Li2O2 is a semiconductor with an energy gap of 3.0 eV.

The energy gap in BiOF amounts to approximately 3.6 eV.

The valence and conduction bands of Ta0.5Hf0.5N0.5O1.5 are separated by about 2.27 eV.

Take the energy gap of Ag2BiO3 to be about 1.25 eV.